Band gap
- CsGaSe3: 2.17 eV
- Cs2Sn2IBr5: 1.71 eV
- CsPbCO3F: 4.15 eV
- cesium bismuth telluride (CsBi4Te6): 0.1 eV
- Cs2HgSe2(H2O)2: 2.4 eV
- caesium triiodide: 1.79 eV